{"formula": "Al3Ni2 (P-3m1, polycrystal, 1273 K): Solid solubility limit of Cr in Al3Ni2 at 1000 °C: the phase takes up to about 2.5 at.% Cr (per cent of all atoms); the site that Cr occupies was not determined", "source": "measured", "value [at.% Cr]": 2.5}